The energy gap is 2.48 eV for Rb3Sb2Br9 and 2.19 eV for Rb2TiCu2S4.